It takes about 1.6 eV to lift an electron across the band gap of LuN. How wide is the band gap in Ta0.5Hf0.5N0.5O1.5? It's 2.27 eV. Cu₃N is a semiconductor with a band gap of 1.75 eV. The valence and conduction bands of Ca₃N₂ are separated by about 1.55 eV.